Bandgap
- Na2La2Ti3O10: 3.5 eV
- La2O2SO4: 5.3 eV
- LaRh2: 0 eV
- La3TaO7: 4.6 eV
- LaFS0.11Se0.89: 2.23 eV
- LaBrC: 0 eV
- La4Re6O19: 0 eV
- La2MnNiO6: 1.4 eV
- LaMo6Se8: 0 eV
- K2La2Ti3O10: 3.6 eV